Reported measurements

In the laboratory, NaCl (Fm-3m, B1 rock salt, 300 K) shows a bulk modulus of 25 GPa. According to lab measurements, CrB4 (Pnnm, powder) has a bulk modulus of 230 GPa. In the laboratory, LiMn2O4 (Fd-3m, powder, cubic spinel, 300 K) shows a bulk modulus of 119 GPa. In the laboratory, Mg0.83Fe0.17O (Fm-3m, 300 K) shows a bulk modulus of 160 GPa. According to lab measurements, ZnP2 (P41212) has a bulk modulus of 63.6 GPa. According to lab measurements, Mg0.98Mn0.02O2H2 (P-3m1, brucite, trigonal, 300 K) has a bulk modulus of 36.4 GPa. According to lab measurements, YZn (Pm-3m) has a bulk modulus of 64.2 GPa. According to lab measurements, Cs4PbCl6 (R-3c, trigonal phase I, 300 K) has a bulk modulus of 13.2 GPa. According to lab measurements, LiH (Fm-3m) has a bulk modulus of 32.35 GPa. In the laboratory, Mg0.65Fe0.35O (Fm-3m, 300 K) shows a bulk modulus of 162 GPa. According to lab measurements, URhAl (P-62m) has a bulk modulus of 173 GPa. In the laboratory, AuZn (Pm-3m) shows a bulk modulus of 138.4 GPa.